Experimental results

compound, source, elastic constant C11 [GPa]
"Nb0.47Mo0.53 (Im-3m, 298 K)", lab-measured, 367.5
Fe81.72Ga18.2B0.08 (Im-3m), lab-measured, 215
"BeTe (F-43m, film)", lab-measured, 89
"CH4N2S (Pnma, 293 K)", lab-measured, 10.25
"InSb (F-43m, 300 K)", lab-measured, 66.69
Ni (Fm-3m), lab-measured, 254
"SnPS3 (Pc, 293 K)", lab-measured, 45
Ce (Fm-3m), lab-measured, 24.1